K2Cd2Te3 is a semiconductor with a band gap of approximately 1.93 eV.

The band gap in bismuth tellurium chloride amounts to about 0.7 eV.

CuTlTe2 has a 0.9 eV band gap.

The accepted value for the band gap of LiGa0.55In0.45Te2 is 1.84 eV.

Ag2SnTe3 possesses a band gap of 0.08 eV.

Nickel ditelluride has a band gap of 0 eV. It is a metal.

The conduction band of lanthanum copper oxytelluride lies 2.31 eV above its valence band.

It takes 0.21 eV to lift an electron across the band gap of GeBi4Te7.

Bi3Te has no band gap: it is a metal.

Cd0.245Hg0.755Te has a 0.14 eV band gap.